The accepted value for the energy gap of BaGe₂ is about 1.0 eV.

What is the energy gap of Ba₃Ir₄Ge₁₆? It has none, as it is a metal.

CsTaGeS₅ has a 1.99 eV energy gap.

What is the energy gap of CoGeY? It has none, as it is a metal.